CeSbSe2O exhibits a gap of around 0.6 eV. HgGa2Se4 is known to have a gap of around 1.95 eV. Cu2GeSe3 exhibits a gap of around 0.78 eV. AuSe possesses a gap of around 0.6 eV. The gap of SnS0.4Se1.6 is 1.41 eV. The conduction band of SnS1.62Se0.38 lies 1.79 eV above its valence band. E_g(SnS0.34Se1.66) = 1.41 eV. The gap of Pd4Se is 0 eV, as it is metallic. The valence and conduction bands of LiInSe2 are separated by around 2.86 eV. E_g(Ga0.90In0.10Se) = 1.92 eV.